Eg(CsBa₂SnS₄Cl) = 2.6 eV.

What is the bandgap of Re₆Se₈Cl₂? It is about 1.58 eV.

For cesium nickel chloride (CsNiCl₃), the bandgap is around 3.51 eV.

Vanadium(III) oxychloride is known to have a bandgap of 2.0 eV.

It takes 3.2 eV to lift an electron across the bandgap of thallous chloride (TlCl).

Niobium pentachloride is a semiconductor whose bandgap is around 2.7 eV.

Cs3Bi2Br4.48Cl4.52 possesses a bandgap of around 2.78 eV.

BaCeCuS₃ is a semiconductor. Its bandgap is around 1.8 eV.

CeFeGe₃ is metallic, so its bandgap is 0 eV.

What is the bandgap of CeCu₃Al₂? It has none, as it is a metal.